Hg₅Tl₇ is a metal (E_g = 0 eV).

The band gap of LaTl₃ is 0 eV, as it is metallic.

Tl₆SI₄ exhibits a band gap of approximately 2.04 eV.

Tl₂GeTe₅ is a narrow-gap material whose band gap is 0.17 eV.

Tl has no band gap: it is a metal.

InTlSnS₄ possesses a band gap of approximately 1.8 eV.

TlInS₂ has a 2.2 eV band gap.

Tl₄PbI₆ has a band gap of around 2.35 eV.

TlMo₆Se₈ is a metal, with no band gap.

It takes 2.5 eV to lift an electron across the band gap of CsTl0.9Cl3.